| Crystal | Band gap (eV) |
|---|---|
| caesium metavanadate | 3.1 |
| vanadium-gallium (V3Ga) | 0 |
| strontium orthovanadate | 3.75 |
| PbVO3Cl | 2.25 |
| V11Ge8 | 0 |
| BiFeWO6 | 2.35 |